formula	unit cell (measured)
Co2TiSi0.5Al0.5 (Fm-3m, L2_1 cubic full Heusler with partial B2 disorder, 300 K)	a = 5.804 Å
InAgSe2 (I-42d)	a = 6.104 Å, c = 11.712 Å, 27.27 Å³ per atom
Eu2SiO4 (P21/c)	a = 5.651 Å
Ce2SiS5 (P21/c)	22.72 Å³ per atom
Cd3AsCl3 (Pnma)	a = 13.144 Å, b = 8.102 Å, c = 7.082 Å, 26.93 Å³ per atom
TiBe12 (I4/mmm, powder, 303 K)	a = 7.376 Å, c = 4.2 Å
CuCrFeO4 (Fd-3m)	a = 8.372 Å
Os0.75Pt0.25 (P63/mmc)	a = 2.736 Å, c = 4.391 Å
YHSe (P-6m2)	c = 3.888 Å
Ca2CuCl2O2 (I4/mmm)	a = 3.866 Å, c = 14.975 Å, 15.99 Å³ per atom
NaErSe2 (R-3m, powder, 300 K)	c = 20.798 Å
LiBa4(BN2)3 (Im-3m, powder)	a = 7.88 Å
ScP (Fm-3m)	a = 5.312 Å, 18.74 Å³ per atom
Rb1.56Ni0.78Ti7.22O16 (I4/m, 301 K)	a = 10.191 Å, c = 2.964 Å
Ni5Te4Br2O12 (C2/c)	15.45 Å³ per atom
YNi0.5Pt0.5Bi (F-43m)	a = 6.541 Å
NbAs2 (C2/m, powder)	a = 9.356 Å, b = 3.383 Å, c = 7.797 Å
ZnHgAsHO5 (Pnma, 295 K)	a = 7.683 Å, b = 6.246 Å, c = 8.669 Å, 11.56 Å³ per atom
K2AuSb (Cmcm, powder)	a = 10.459 Å
Ba3CrO5 (I4/mcm, powder)	a = 7.303 Å, c = 11.67 Å
Ni (Im-3m, film, 3.5 nm)	a = 2.82 Å
LaOBr (P4/nmm, powder, tetragonal layered)	a = 4.162 Å, c = 7.381 Å
YAlNi0.8Cu0.2 (P-62m, 300 K)	a = 7.064 Å, c = 3.858 Å
La2MgRhO6 (P21/c)	12.37 Å³ per atom
Fe2.69GeTe2 (P63/mmc, 295 K)	a = 3.947 Å, c = 16.405 Å
ZrPdGa (Pnma)	a = 6.918 Å, b = 3.719 Å, c = 15.975 Å
YNi5 (P6/mmm)	a = 4.867 Å, c = 3.973 Å, 13.58 Å³ per atom
YSeF (P21/m)	21.41 Å³ per atom
Na2In2GeS6 (Cc, 293 K)	a = 12.165 Å, b = 7.821 Å, c = 12.236 Å
Ba0.25Cs0.75Fe2Se3 (Cmcm, 300 K)	a = 9.588 Å, b = 11.848 Å, c = 5.678 Å
AlRu (Pm-3m)	a = 2.992 Å, 13.39 Å³ per atom
NaAl0.99Ga0.01Ge (P4/nmm)	a = 4.163 Å, c = 7.415 Å